Eg(CuGaSSe) = 2.08 eV.

Eg(Li2Mg2Ge2S6) = 3.18 eV.

Take the band gap of CdAg2(PS3)2 to be about 2.49 eV.

LiBa2GaS4 has a wider band gap (3.54 eV) than CsBiGeS4 (2.28 eV).

EuS is a semiconductor. Its band gap is about 1.65 eV.